Reported measurements

[experimental] LiGaSi (F-43m): unit cell = a = 6.091 Å, 18.83 Å³ per atom
[experimental] CeHTe (P-6m2): unit cell = c = 4.34 Å
[experimental] Mg0.98Zn1.02O2 (P63mc): unit cell = c = 5.14 Å
[experimental] VPt3 (Pm-3m): unit cell = a = 3.87 Å, 14.49 Å³ per atom